formula, source, value [eV]
"MgO (Fm-3m, 10 K): Peak photon energy of the luminescence band that about 100 ppm Be adds to MgO, from electrons recombining with holes trapped next to substitutional Be ([Be]+ centre), at 10 K; it lies below the host's 7.83 eV band gap and is not a band edge", lab-measured, 6.2
"WSe2 (P63/mmc): Depth below the conduction band minimum (positive = below) of the electron trap D1 in bulk 2H-WSe2, measured by DLTS and assigned to the Se vacancy's (0/-1) charge transition level by comparison with DFT", lab-measured, 0.14
"CdSe (F-43m, nanostructure, 295 K): Energy by which the Cu-related deep-level emission lies below the band-edge emission in 4 nm zinc blende CdSe nanocrystals with 15.2% of the Cd replaced by Cu", lab-measured, 0.62
"CaF2 (Fm-3m): Photon energy of the intense vacuum-ultraviolet absorption band that appears in CaF2 when a trace of F- is replaced by H- (anion-site hydride centres; dilute limit, concentration not stated). It is a band position below the host's absorption edge, not a shift", lab-measured, 7.7
"SrSnO3 (Pnma, film, 11 nm): Direct optical gap (±0.1 eV) of SrSnO3 under biaxial in-plane tension that expands the cell volume by 1.7%, against 4.4 eV interpolated for no strain", lab-measured, 4.31
ZnO (Fm-3m): Indirect band gap of high-pressure rocksalt ZnO; narrower than the 3.37 eV direct gap that the same review quotes for wurtzite ZnO at 300 K, lab-measured, 2.7
RbI (Fm-3m): Formation enthalpy of one Schottky pair (a separated Rb vacancy plus an I vacancy) in RbI; positive means it costs energy, lab-measured, 2.1
"WSeS (P3m1, 1 layer): Optical gap (photoluminescence peak) at room temperature of a WSSe monolayer on SiO2/Si with equal S and Se mixed at random over the chalcogen sites; an absolute energy, not a shift from the Janus order", lab-measured, 1.77